{"formula": "Si2Ni (Fm-3m): Al content x in cubic NiSi2-xAlx (Al replacing Si) at which the lattice constant matches that of silicon, with zero mismatch; x = 0.26 is NiSi1.74Al0.26, or 13% of the Si atoms replaced", "source": "measured", "value [Al atoms per formula unit]": 0.26}
{"formula": "Y2Si3N4O3 (P-421m, powder): Solubility limit of Al on the Si sites, with O replacing N alongside: the melilite structure takes up Al to about x = 0.6 in Y2Si3-xAlxO3+xN4-x, for specimens prepared at 1600-1750 C", "source": "measured", "value [Al atoms per formula unit]": 0.6}